For lithium bromide, E_g = 7.6 eV. With a forbidden gap of around 1.75 eV, Cs1.96K0.04AgBiBr6 is a semiconductor. The forbidden gap in Cs2NaY0.997Ce0.003Br6 amounts to 6.16 eV. The forbidden gap in bismuth oxybromide amounts to 2.75 eV. Cesium hexabromotellurate(IV) (Cs₂TeBr₆) is a semiconductor. Its forbidden gap is around 2.2 eV. With a forbidden gap of 5.3 eV, lanthanum tribromide is an insulator. Cs2SnBr4.25Cl1.75 is known to have a forbidden gap of around 3.33 eV. What is the forbidden gap of tin(II) bromide? It is 3.4 eV. Copper monobromide is a semiconductor. Its forbidden gap is 2.99 eV. CsPbBr1.8Cl1.2 has a 2.53 eV forbidden gap.